Table 1. Band-gap energy of some solids
Material	Eg (eV)
dicerium tricarbide	0
Ta2AlC	0
Al4SiC4	2.5
manganese carbodiimide (MnCN2)	3.4
CoC2(SN)2	3.2
C24H26N2O2S2	2.74
ditantalum carbide	0
EuC4O4	2.64
MoC0.5B0.5	0
PrNi2B2C	0